Band gap
- Ba₂Mo₁₅Se₁₉: 0 eV
- BaCu₂S₂: 2.3 eV
- BaGa₂SnSe₆: 1.95 eV
- BaSn(PO₄)₂: 3.65 eV
- BaFe₂S₃: 0.16 eV
- BaS: 3.8 eV
- Ba₂ZnTeO₆: 3.52 eV
- BaB₂O₄: 6.2 eV
- Ba₈Si₄₆: 0 eV
- BaSnO₃: 3.1 eV